Band gap
- stannic iodate (Sn(IO3)4): 3.96 eV
- NbAgSe2O7: 3.12 eV